Ce₇Rh₃ has no bandgap: it is a metal.

For CeMg₃, the bandgap is zero.

CeSb₂ is a metal (E_g = 0 eV).

CeRhGe₃ is a metal (E_g = 0 eV).

Another example is Ce₆Si₄S₁₇, with a bandgap of 2.56 eV.

How wide is the bandgap in Ce₃I(SiS₄)₂? It's around 2.92 eV.